Take the bandgap of Cd3PCl3 to be 2.7 eV. With a bandgap of 0.4 eV, cobalt phosphosulphide is a narrow-gap material. The accepted value for the bandgap of gallium phosphate (GaPO4) is about 7.1 eV. BaOs4P12 has no bandgap: it is a metal. Consider Ca2FeOsO6, which has a bandgap of approximately 1.2 eV. What is the bandgap of IrOsY? It has none, as it is a metal.